Ga0.5In0.5As's bandgap is approximately 0.72 eV. The conduction band of Sr₂InSbO₆ lies approximately 4.2 eV above its valence band. Consider Ag0.5In0.5ZnS2, which has a bandgap of around 1.95 eV. Ti₂In₅ has a bandgap of 0 eV. It is a metal.